Reported measurements

formula, source, Néel temperature [K]
"Sr3Fe2O7 (I4/mmm, by magnetometry and neutron diffraction, on a single crystal)", experimental, 115
"CeCu5Au (Pnma, by electrical resistivity, on a single crystal)", experimental, 2.35
"Sc(MnSn)6 (P6/mmm, by magnetisation, on a single crystal)", experimental, 390
"CoSnTb (Pnma, of the Tb moments, by magnetometry, for Tb)", experimental, 20.5
"NpB2C (R-3m, by magnetic susceptibility, on a polycrystal)", experimental, 68
"UGeTe (I4/mmm, by magnetic measurements)", experimental, 73
"CeMg2Cu9 (P63/mmc, by heat capacity and resistivity, on a single crystal)", experimental, 2.1
"Ba2MgReO6 (Fm-3m, roughly, with canted moments, by AC magnetic susceptibility, on a single crystal)", experimental, 18
"DyCuSi (P63/mmc, by magnetisation measurements)", experimental, 10
"RbCuCl3 (C2, the upper of two very close transitions, from the heat capacity)", experimental, 18.9
"Fe2GdSi2 (I4/mmm, of the Gd moments, by Mössbauer spectroscopy and magnetisation, for Gd)", experimental, 8
"YbPtIn (P-62m, roughly, by specific heat and resistivity, on a single crystal)", experimental, 3.4